The bandgap is 1.81 eV for Cs2Sn0.25Ti0.75Br6 and 3.65 eV for BaSn(PO₄)₂.